| Material | Eg (eV) |
|---|---|
| CeIr3 | 0 |
| CeCd3P3 | 0.75 |